Ag₂SO₃ is a wide-gap material with a band gap of 3.31 eV.

Ag₂CdSiS₄'s band gap is 2.56 eV.

The band gap of Ag₂ZnSiS₄ is around 3.28 eV.

E_g(Ag₂In₂SiSe₆) = 1.68 eV.

KAg₂PS₄ possesses a band gap of 2.92 eV.

Consider Cu0.68Ag0.3InTe2, which has a band gap of 0.9 eV.